How wide is the forbidden gap in Ba4SiSb2Se11? It's 1.43 eV.

ZnIn2Se4 is a semiconductor whose forbidden gap is 1.82 eV.

Mo6Se8 has a forbidden gap of 0 eV. It is a metal.

Tl2SnHgSe4's forbidden gap is 1.26 eV.